The accepted value for the band gap of PbSe is around 0.27 eV. The band gap of Ba₂PbO₄ (1.7 eV) is narrower than that of PbBr₂ (4.23 eV). The valence and conduction bands of V₂PbO₆ are separated by about 2.6 eV. PbSnF₄ has a 3.5 eV band gap. Pb0.97Sn0.03Se exhibits a band gap of 0.24 eV.